What is the gap of SnS1.62Se0.38? It is about 1.79 eV. Tl2GeS3 and Na6Pb3(PS4)4 have gaps of 2.3 and 2.7 eV, respectively. Hg3S2I2 is known to have a gap of around 2.25 eV. PdSSe is a semiconductor with a gap of approximately 0.65 eV. How wide is the gap in KBi3S5? It's about 1.26 eV.